CuInS0.4Se1.6
Gap: 0.99 eV

Ba2GaSe4
Gap: 1.63 eV